Take the gap of BaZn(TeO₃)Cl₂ to be 4.48 eV. The gap of nickel ditelluride (NiTe₂) is 0 eV, as it is metallic. Bi₂Te₂Se is a narrow-gap material whose gap is around 0.3 eV. CuTeI has a wider gap (1.4 eV) than PbGd₂Te₄ (0.46 eV). Mo₃Tc is a metal, with no gap.